LaAl3Pd2 is a metallic conductor, and has no band gap. The band gap of Ta2AlC is 0 eV, as it is metallic.